With a forbidden gap of 2.83 eV, Cs3Sb0.96Bi1.04Cl9 is a semiconductor.

LiCl is known to have a forbidden gap of 9.4 eV.

The forbidden gap of DyOCl is 5.72 eV.

With a forbidden gap of approximately 2.88 eV, CsPbBrCl2 is a semiconductor.